La2TiZnO6
Forbidden gap: 3.9 eV

Fe10Ti10O35
Forbidden gap: 2.5 eV